The band gap of Ta3Pt is 0 eV, as it is metallic. The band gap of PrOs4Sb12 is 0 eV, as it is metallic. The accepted value for the band gap of PrLuSe3 is around 1.56 eV. Going from Pr3IrO7 to PrO2, the band gap rises from 0.5 eV to 2.0 eV. Pr5Si3 is a metal (Eg = 0 eV).